With a bandgap of 5.96 eV, BN (hexagonal) is an insulator. What is the bandgap of Pd₃B? It has none, as it is a metal. LaNiBN is metallic, so its bandgap is 0 eV. Nb₂B₅ has no bandgap: it is a metal. What is the bandgap of RbAu(IO₃)₄? It is 2.5 eV. Ag₃AuSe₂ (E_g = 0.9 eV) is a semiconductor. AuIn is a metallic conductor, and has no bandgap. Au₂Bi is a metal (E_g = 0 eV). UPt₄Au is a metal (E_g = 0 eV). Au₅Al₂ is a metal, with no bandgap.